The energy gap is 0 eV for chromium germanium carbide (Cr2GeC), 0 eV for BaC6, 0 eV for Nb6C5, 0 eV for chrome carbide (Cr3C2), 0 eV for rubidium graphite, 0 eV for LaBrC, 4.94 eV for K2HC3N3O3, 3.83 eV for C2H8CdI2N4S2, 0 eV for thulium nickel borocarbide (TmNi2B2C) and 0 eV for Mo3C2.